Eg(Lu3NbO7) = 3.8 eV.

Nb0.78Ta0.22CuO3 is a semiconductor with a band gap of 1.97 eV.

Niobium(II) oxide (NbO) is a metallic conductor, and has no band gap.

Consider niobium(V) bromide (NbBr5), which has a band gap of 2.0 eV.

Nb3Ga is a metal, with no band gap.

Niobium tetratelluride has no band gap: it is a metal.

For chromium orthoniobate (CrNbO4), the band gap is approximately 2.39 eV.

Zr0.25Nb0.75 is a metal, with no band gap.

The band gap of BaNb2P2O11 (3.55 eV) is narrower than that of lithium niobate (4.0 eV).